Sr₂ZnGe₂OS₆ is a wide-gap material. Its band gap is around 3.3 eV. What is the band gap of Zr₅Ge₃? It has none, as it is a metal. Take the band gap of MnZn(GeN₂)₂ to be 2.6 eV. Indium germanate is a wide-gap material with a band gap of 4.43 eV.